The band gap of AgTh2 is 0 eV, as it is metallic. It takes about 0.43 eV to lift an electron across the band gap of Th3As4. ThNi2Al3 has a band gap of 0 eV. It is a metal. Sn3Th has a band gap of 0 eV. It is a metal. RhTh is a metallic conductor, and has no band gap. Ir2Th is metallic, so its band gap is 0 eV.